ZrTiO4
Band gap: 3.65 eV

CeTi2O6
Band gap: 2.7 eV

Ti2SC
Band gap: 0 eV

Ti0.77Ge0.23O2
Band gap: 3.03 eV

TiRh
Band gap: 0 eV

CaTiO3
Band gap: 3.5 eV

Bi2Ti4O11
Band gap: 3.24 eV

BaTiO3
Band gap: 3.22 eV

Sm2Ti2O7
Band gap: 3.5 eV

K0.5Bi0.5TiO3
Band gap: 3.01 eV